Experimental results

MoSeS (P3m1, film, 1 layer, 13 K): Local effective gap (conduction band minimum to the occupied in-gap state) at the core of a single native charge-trap defect in monolayer Janus MoSSe, down from 2.0 eV in the surrounding normal region. The authors assign the defect to a Se vacancy as its likely origin, without direct chemical identification by measurement -> value 1.04 eV
Sr4Cl6O (P63mc): Photon energy of the A-band (6s2 1S0 to 6s6p 3P1) excitation of Pb2+ dopant ions in Sr4OCl6; an absolute transition energy, not a shift; Pb amount not stated by measurement -> value 4.07 eV
GaAs (F-43m, film): Minimum band gap of the (GaAs)3/(AlAs)3 (001) superlattice (n = 3); indirect, from the valence-band top to the in-plane X(x,y) conduction state by measurement -> value 2.05 eV
CdTe (F-43m, nanostructure): Fundamental band gap of CdTe in the wurtzite structure instead of zinc blende, at room temperature (the gap itself, not a difference) by measurement -> value 1.562 eV
RbI (Fm-3m): Peak photon energy of the broad F' absorption band (I vacancy holding two electrons, the negatively charged vacancy) in RbI by measurement -> value 1.2 eV
In2O3 (Ia-3, film): Dipole-allowed optical absorption onset (above the forbidden fundamental gap) of a nearly relaxed 420 nm (111) film, about +0.4% in plane and -0.3% along [111] (positive is tensile); the reference for a 35 nm film at about +1.3% in plane, which gives 3.48 eV by measurement -> value 3.56 eV
RbCl (Fm-3m): Peak photon energy of the F band, the optical absorption inside the band gap from a neutral Cl vacancy (one trapped electron, ground to first excited state), in rock-salt RbCl at room temperature and one atmosphere by measurement -> value 1.98 eV
PbSe (Fm-3m, film, 77 K): Dilatation deformation potential Dd of the L-point band gap (conduction minus valence band) under biaxial (111) strain, per unit strain. The gap of the [111] valley shifts by Dd*(2*e_inplane + e_normal) + Du*e_normal, tensile strain positive; positive Dd means the gap widens as the volume grows by measurement -> value 6.1 eV
GaP (P63mc, 10 K): Fundamental (indirect) band gap of zinc blende GaP at 10 K, an absolute value. Wurtzite GaP has a pseudo-direct gap of 2.13 eV at 4 K, so the gap widens by about 0.21 eV on going from wurtzite to zinc blende by measurement -> value 2.34 eV
BiClO (P4/nmm, nanostructure): Indirect band gap of BiOCl at 0.4 GPa, the starting point of a compression run in which the gap narrows to 2.81 eV at 44 GPa by measurement -> value 3.44 eV
SiO2 (P42/mnm): Intrinsic optical absorption threshold of rutile-type SiO2 (stishovite), before the change to quartz. The same work puts the threshold lower in the tetrahedral forms: near 8.6 eV at 293 K for coesite, which matches alpha-quartz within error by measurement -> value 8.75 eV
AlN (P63mc, 5 K): Depth of the (0/-) acceptor level of dilute carbon on the nitrogen site below the AlN conduction-band minimum: thermodynamic (zero-phonon) transition energy, from the excitation onset and high-energy edge of the 3.9 eV luminescence by measurement -> value 4.2 eV
SiC (P63mc): lowest indirect exciton gap of the wurtzite (2H) polytype of SiC, with 100% hexagonal stacking by measurement -> value 3.33 eV
CuI (F-43m, film, 300 K): Bowing parameter b of the lowest (E0, excitonic band-edge) transition energy of zincblende CuBr(x)I(1-x) at room temperature, over x = 0 to 1, defined by E0(x) = x E0(CuBr) + (1-x) E0(CuI) - b x(1-x); positive b means that replacing I by Br puts the edge below the straight line between CuI (3.06 eV) and CuBr (3.03 eV) by measurement -> value 0.5 eV
NaCl (Fm-3m): Migration enthalpy (hop barrier) of a Na vacancy in NaCl, taken as the activation energy of Na self-diffusion in the extrinsic range by measurement -> value 0.75 eV
Al (Fm-3m, polycrystal): Binding energy of a vacancy to a substitutional In atom in dilute Al-In (0.005 and 0.025 at.% In); positive means the vacancy is attracted to the In atom; uncertainty 0.03 eV by measurement -> value 0.2 eV